What is the band gap of Co2B? It has none, as it is a metal. LaCo2AsN is a metallic conductor, and has no band gap. The band gap of CoAs2 is 0.35 eV. Co3Si has no band gap: it is a metal. What is the band gap of CoBi3? It has none, as it is a metal. Ba2CoWO6 is known to have a band gap of around 2.46 eV.